GeS2 exhibits a band gap of about 3.4 eV. Li2Ga2GeS6 has a wider band gap (3.51 eV) than SbI3(S8)3 (2.52 eV). ZnAl2S4 is known to have a band gap of 3.42 eV. It takes around 3.6 eV to lift an electron across the band gap of Y4S3(Si2O7). MnPS3 is a semiconductor. Its band gap is about 3.0 eV. The band gap in GeSnS3 amounts to 2.23 eV. Consider PbTe0.6Se0.35S0.05, which has a band gap of 0.31 eV. Tl6SI4 is a semiconductor with a band gap of around 2.04 eV. CsDyZnS3 has a 3.84 eV band gap.